LuCo₃B₂ is a metallic conductor, and has no band gap.

For lutetium triiodide, $E_g$ = 4.2 eV.

For LuPd₂Si₂, the band gap is zero.

Take the band gap of LuFe₂O₄ to be around 0.5 eV.